Table 4. Bandgap of some solids
Material	Eg (eV)
cuprous chromite (CuCrO2)	3.2
CuCd2InSe4	1.05
Cu3YS3	1.78
copper (Cu)	0
CuSm3GeS7	2.29
copper diselenide	0
CsCuZrS3	1.42
CuGa3S5	2.4
CuGaSSe	2.08
CuTe2Cl	1.2